It takes 3.02 eV to lift an electron across the band gap of LiLa₃GeS₇. Li₄WO₅'s band gap is 4.0 eV. LiMo₆Se₈ is a metal (E_g = 0 eV). What is the band gap of Li₃AlN₂? It is approximately 4.4 eV. LiNb0.55Ta0.45O3's band gap is 3.97 eV. For Li₂SrTa₂O₇, E_g = 3.9 eV.